Table 4. Band gap of some solids
Material	E_g (eV)
Cu4SnS4	0.92
Cs2Sb2Sn3S10	2.34
CdDy2S4	2.5
LiLaSiS4	3.71
ruthenium(IV) sulfide	1.3
erbium sesquisulfide (Er2S3)	2.58